Some typical values of the energy gap are 3.08 eV for Ti0.99Cu0.01O2, 1.44 eV for CuGaSe0.75Te1.25, 0.6 eV for YCuTe2, 2.23 eV for LiCu3TiS4, 0.53 eV for copper iron disulfide, 3.5 eV for copper aluminum sulfide, 1.31 eV for Cu2.09Zn1.06Ge0.95Se4, 2.0 eV for CuLa3GeSe7, 1.86 eV for LiCu3TiSe4 and 2.05 eV for ScCuS2.